## MoNbV (Im-3m)
Experimental results
unit cell: a = 3.161 Å